ReBe22 has a gap of 0 eV. It is a metal. The gap in ReSi2 amounts to about 0.13 eV. ReSi1.75 possesses a gap of 0.15 eV. Re2B is a metal, with no gap. Re24Sc5 is a metal ($E_g$ = 0 eV). Re3Si5Y2 is a metal ($E_g$ = 0 eV). Re has a gap of 0 eV. It is a metal. NbReSi is a metal, with no gap. NbRe is a metal, with no gap. Rb3Bi2Br9's gap is about 2.62 eV.